| Crystal | Band gap (eV) |
|---|---|
| LiNb0.11Ta0.89O3 | 4.01 |
| TaP | 0 |
| TaNi2Al | 0 |
| TaReSi | 0 |
| Hg2Ta2O7 | 1.8 |
| OsTa | 0 |